Bi(SbTe2)3 has a 0.17 eV bandgap. Calcium monotelluride (CaTe) has a bandgap of 4.1 eV.